The band gap in La5As2S9Cl3 amounts to 2.87 eV. Ba1.724H2.447Cl (Eg = 3.1 eV) is a wide-gap material. C16H24Cl4CuN2 is a semiconductor with a band gap of 2.53 eV. How wide is the band gap in PbCl2? It's 4.88 eV.